The band gap in Cs2InAgBr6 amounts to 2.36 eV.

Take the band gap of Cs2Sn2IBr5 to be 1.71 eV.

HgBr2 is known to have a band gap of about 3.6 eV.

Pb7S2Br10 possesses a band gap of 2.0 eV.